The band gap is 8.23 eV for CsBe2BO3F2, 0 eV for lanthanum tetraboride, 5.3 eV for indium borate and 0 eV for niobium diboride (NbB2).